CaMg1.42Zn0.58N2 is characterized by a bandgap of about 2.8 eV. Zn₂Mo₃O₈ is a semiconductor. Its bandgap is about 1.9 eV. The conduction band of MnZnTe₂ lies approximately 2.0 eV above its valence band. The bandgap in ZnRh₂O₄ amounts to 2.2 eV. Zn0.11Cd0.89Se possesses a bandgap of approximately 1.82 eV. YbZnSn is metallic, so its bandgap is 0 eV.